When Cr2FeTe4 (C2/m, powder, 295 K) is measured, the unit cell is c = 6.814 Å.

Researchers measured CS2N2Cl (P21/c, 180 K) and found that its unit cell is 18.68 Å³ per atom.

When KU3WO16 (Cc, 296 K) is measured, the unit cell is 17.10 Å³ per atom.

When LiAg3(RuO3)2 (C2/m, powder, 295 K) is measured, the unit cell is a = 5.226 Å, b = 9.036 Å, c = 6.527 Å.